In the laboratory, VB (Cmcm) shows a unit cell of a = 3.1 Å, b = 8.17 Å, c = 2.98 Å, 9.43 Å³ per atom. In the laboratory, BaTiS3 (P63cm, 255 K) shows a unit cell of a = 11.683 Å, c = 5.798 Å. In the laboratory, CaSe2O5 (Pbca) shows a unit cell of a = 6.492 Å, b = 14.521 Å, c = 10.17 Å, 14.98 Å³ per atom. According to lab measurements, Nd6S4BrN3 (Pnma) has a unit cell of a = 11.386 Å, b = 4.009 Å, c = 27.113 Å, 22.10 Å³ per atom.